By experiment, one obtains for Ni11As8 (C2/c) a unit cell of 13.56 Å³ per atom.
Measurements on Y0.95Dy0.05MnO3 (P63cm, doped, hexagonal, 300 K) yield a unit cell of a = 6.169 Å, c = 11.335 Å.
Measurements on Gd3FeGaS7 (P63, powder) yield a unit cell of a = 9.652 Å.
By experiment, one obtains for K3VP2O8 (P21/c) a unit cell of 14.64 Å³ per atom.
By experiment, one obtains for V2.49Mn0.51Si (Pm-3n) a unit cell of a = 4.679 Å.
Measurements on Th(SiPt)2 (P4/nmm) yield a unit cell of a = 4.255 Å, c = 9.784 Å.
By experiment, one obtains for CePt2 (Fd-3m, polycrystal) a unit cell of a = 7.73 Å.
By experiment, one obtains for PrRhIn2 (Cmcm, polycrystal) a unit cell of c = 7.925 Å.